Table 2. Band gap of some solids
Material	Eg (eV)
Pb₂Ge(SeO₃)₄	4.1
strontium metaplumbate	1.76
Tl₄PbI₆	2.35
ZnGa₆Pb₅S₁₅	2.32
Pb₂Pd	0
Pb₇S₂Br₁₀	2.0
barium orthoplumbate	1.7
Pb₂NbO₂(SeO₃)₂Cl	3.67
Pb₃P₂S₈	2.4
Zn₃Pb₃TeV₂O₁₄	3.68